| Crystal | Band gap (eV) |
|---|---|
| Rb₂Au₂Cd₂S₄ | 2.81 |
| Cd₄GeS₆ | 2.52 |
| BPS₄ | 3.3 |
| Al₂Ag₂Bi₂S₃Cl₈ | 2.2 |